Laboratory data

| formula | unit cell, measured |
|---|---|
| BaCrF5 (P212121, powder) | c = 13.938 Å |
| CsHgF3 (Pm-3m) | a = 4.57 Å, 19.09 Å³ per atom |
| Ni(HO)2 (P-3m1, powder) | a = 3.131 Å, c = 4.608 Å |
| Mg1.028Mn0.964Ca0.006Fe0.002SiO4 (Pnma) | a = 10.491 Å, c = 4.794 Å |
| C11F7 (C2/m) | 12.50 Å³ per atom |
| USi2 (P6/mmm) | a = 3.839 Å, c = 4.72 Å, 20.08 Å³ per atom |
| KHgAs (P63/mmc) | a = 4.506 Å, c = 9.976 Å |
| FeS (P63/mmc) | a = 3.445 Å, c = 5.763 Å, 14.81 Å³ per atom |
| PrB2Rh3 (P6/mmm) | a = 5.461 Å, c = 3.105 Å, 13.37 Å³ per atom |
| BaErCuS3 (Cmcm, 115 K) | c = 10.101 Å |
| SnH7Cl3O4 (P21/c) | 13.15 Å³ per atom |
| Ce8Sb2S15 (I41cd, 293 K) | a = 15.787 Å, c = 19.799 Å, 24.67 Å³ per atom |